Measured properties

- KClO4 (Pnma): elastic constant C23 (measured) 11.7 GPa
- SmScO3 (Pnma): elastic constant C23 (measured) 116.3 GPa
- MgSiO3 (Pnma, orthorhombic perovskite (Pbnm), (Pbnm setting, 300 K): elastic constant C23 (measured) 125 GPa
- Zn4Si2H4O10 (Imm2, orthorhombic hemimorphite): elastic constant C23 (measured) 49.6 GPa
- SiO2 (C2/c): elastic constant C23 (measured) 35.6 GPa